Bandgap
- Cu3SbSe3: 0.95 eV
- Al0.4Ga0.6Sb: 1.16 eV
- antimony(III) selenide (Sb2Se3): 1.2 eV
- Ce4Sb3: 0 eV